| composition | value [meV per % strain], measured |
|---|---|
| WS2 (P63/mmc, film, 3 layers): Shift of the A exciton energy of trilayer WS2 per 1% of biaxial in-plane tensile strain, from a linear fit up to 1.3% (negative means the energy falls under tension) | -150 |